For OsZr, the band gap is zero.

BaOs4P12 is a metal (Eg = 0 eV).

K2HC3N3O3 has a 4.94 eV band gap.

Consider Lu3NbO7, which has a band gap of 3.8 eV.

It takes around 4.02 eV to lift an electron across the band gap of potassium iodate (KIO3).

For PbTa2V2O11, Eg = 2.24 eV.